Cd0.9432Zn0.0568Te has a 1.55 eV energy gap.

ZnCd₃O₄ has an energy gap of about 2.8 eV.

Zn₃V₂TeO₁₀ ($E_g$ = 2.96 eV) is a semiconductor.

Another example is K₂Zn₃S₄, with an energy gap of around 3.7 eV.